How wide is the band gap in CsBa2Nb3O10? It's about 3.25 eV. Ag2BaGeSe4 has a 1.57 eV band gap.